Pb9Sb22S42 exhibits a gap of around 1.48 eV.

It takes approximately 3.06 eV to lift an electron across the gap of Sr2SnS3F2.

CoS2 is a metal ($E_g$ = 0 eV).

GeS2 possesses a gap of around 3.4 eV.

Another example is RbZnAgS2, with a gap of 2.05 eV.

The gap is 4.2 eV in CaGa2S4, against 1.6 eV in LaErS3.

Ba3Zr2S7 is characterized by a gap of 1.28 eV.

Na0.75Cu0.25In5S8 is known to have a gap of approximately 1.85 eV.

Ag2HgSnS4 possesses a gap of 1.38 eV.